What is the band gap of Al2Ru? It is about 0.3 eV. Eg(Ca5Al2Sb6) = 0.5 eV. Cu3Al2 has no band gap: it is a metal. The valence and conduction bands of AlF3 are separated by about 11.0 eV.